What is the band gap of zinc gallium selenide (ZnGa2Se4)? It is about 2.2 eV. Cu2ZnSnS0.92Se3.08 ($E_g$ = 1.19 eV) is a semiconductor. Another example is AgAlGeSe4, with a band gap of approximately 2.02 eV. How wide is the band gap in Zn0.51Mn0.49Ga2Se4? It's 2.38 eV.